Values from experiment

Task: give the experimental result for MnSi (P213, 6.5 K).
Answer: elastic constant C12 85.23 GPa

Q: What elastic constant C12 has been measured for Dy (P63/mmc, 295 K)?
A: 25.5 GPa.

Task: give the experimental result for V0.825Cr0.175 (Im-3m, 298 K).
Answer: elastic constant C12 120.4 GPa

Task: give the experimental result for BaF2 (Fm-3m, 300 K).
Answer: elastic constant C12 41.12 GPa

Q: What elastic constant C12 has been measured for Cr2O3 (R-3c)?
A: 148 GPa.

Task: give the experimental result for TiC0.91 (Fm-3m, 300 K).
Answer: elastic constant C12 106 GPa

Task: give the experimental result for Fe1.024Ni0.976 (Fm-3m).
Answer: elastic constant C12 155 GPa

Q: What elastic constant C12 has been measured for V (Im-3m, 300 K)?
A: 119 GPa.

Q: What elastic constant C12 has been measured for Ti0.706V0.294 (Im-3m, 298 K)?
A: 99.49 GPa.

Task: give the experimental result for GaAs (F-43m, at room temperature, on a single crystal).
Answer: elastic constant C12 53.7 GPa

Q: What elastic constant C12 has been measured for SiC (F-43m, zinc blende (3C, beta))?
A: 142 GPa.

Task: give the experimental result for SrF2 (Fm-3m).
Answer: elastic constant C12 45 GPa

Q: What elastic constant C12 has been measured for TiSi2 (Fddd)?
A: 29.3 GPa.

Q: What elastic constant C12 has been measured for GaSb (F-43m, 298 K)?
A: 40.33 GPa.

Task: give the experimental result for NaNO3 (R-3c).
Answer: elastic constant C12 21.01 GPa